Take the band gap of C4H8N2O3 to be about 4.95 eV.

The conduction band of NaH3(SeO3)2 lies about 4.95 eV above its valence band.

With a band gap of 2.0 eV, Mg2CoH5 is a semiconductor.

The valence and conduction bands of C4H4N6O5 are separated by about 2.45 eV.

Ca5Bi2(NH)2 is a semiconductor whose band gap is 0.94 eV.

For H2, the band gap is about 15.0 eV.

C8H6Cl2N2 has a 3.8 eV band gap.

KH2PO4 is an insulator with a band gap of 7.0 eV.

For C10H8, E_g = 5.0 eV.

What is the band gap of RuSi0.5Ge0.5? It is 0.2 eV.